Reported measurements

Ti (P6/mmm): Superconducting transition temperature of omega-Ti at 40.3 GPa, from the drop in resistance; it rises slowly with further compression by measurement -> value 2.3 K
Pb3O4 (P42/mbc): Temperature of the structural transition on heating from orthorhombic Pbam to tetragonal P42/mbc in Pb2SnO4 (Sn on every octahedral Pb4+ site, one third of all Pb replaced). Sn raises it from about 171 K in pure Pb3O4 by measurement -> value 1221 K
GaN (P63mc): Approximate temperature at which wurtzite GaN transforms to the rocksalt structure on heating under a pressure of 37 GPa by measurement -> value 2100 K
Cr2NiO4 (Fd-3m, powder): Temperature below which the cubic spinel distorts to tetragonal (Jahn-Teller transition) with 15% of the Ni replaced by Cu, raised from 317 K in undoped NiCr2O4 by measurement -> value 374 K
AgCrS2 (R3m, powder): Neel temperature (approximate): onset of antiferromagnetic order on cooling, with double ferromagnetic stripes coupled antiferromagnetically within each Cr plane by measurement -> value 41 K
LaCoGe (P4/nmm, powder): Néel temperature (approximate) of LaCoGe, below which the Co spins order weakly and antiferromagnetically; interpreted as a spin-density wave, checkerboard within each Co plane with a long period along c and moments along c by measurement -> value 18 K
Mn2AlB2 (Cmmm): Upper Curie temperature (a ferromagnetic component appears on cooling the antiferromagnet) with 64% of the Mn replaced by Fe by measurement -> value 150 K
Al(FeB)2 (Cmmm): Antiferromagnetic Neel temperature, above the ferromagnetic transitions, with Mn on 46% of the Fe sites by measurement -> value 350 K
V3Si (Pm-3n): Superconducting transition temperature of A15 V3Si(1-x)Ga(x) with 80% of the Si replaced by Ga (x = 0.8), up from 14.5 K in pure V3Ga (x = 1) by measurement -> value 14.8 K
RbCdF3 (Pm-3m): Structural transition temperature of RbCdF3 with 50% of the Rb replaced by K: the fourth highest of five successive transitions by measurement -> value 232 K
Mn2AlV (Fm-3m): Order-disorder transition temperature of Mn2VAl, from L21 (V and Al ordered on their shared sites) to B2 (V and Al mixed) on heating; approximate by measurement -> value 1080 K
Ca3(CoO3)2 (R-3c, powder): Magnetic transition temperature of Ca3Co1.5Ir0.5O6, with 25% of the Co replaced by Ir: an abrupt drop of the zero-field-cooled magnetisation, read by the author as antiferromagnetic order of ferromagnetic chains (undoped Ca3Co2O6 orders ferrimagnetically at 25 K in the same work) by measurement -> value 28 K
Fe (Fm-3m): Ferromagnetic Curie temperature of disordered fcc Fe-Ni at its maximum over composition, near 70 at.% Ni by measurement -> value 880 K
SrCuO2 (Cmcm): Neel temperature of quasi-long-range antiferromagnetic order in SrCuO2 with nominally 1% of Cu replaced by Co, raised from below 2 K in the undoped crystal by measurement -> value 6.1 K
Eu(SiIr)2 (I4/mmm, (001) face): Curie temperature of in-plane ferromagnetic order in the topmost Eu layer of the Eu-terminated (001) cleavage face of a bulk EuIr2Si2 crystal, whose interior does not order magnetically (about 11 K freshly cleaved, about 8 K after several hours) by measurement -> value 10 K
Ca(FeAs)2 (I4/mmm): Temperature of the coupled antiferromagnetic ordering and tetragonal-orthorhombic transition in Ca(Fe1-xNix)2As2 with x = 0.023 (2.3% of Fe replaced by Ni), annealed at 400 degC; 166 K when undoped, and fully suppressed at higher Ni content by measurement -> value 55 K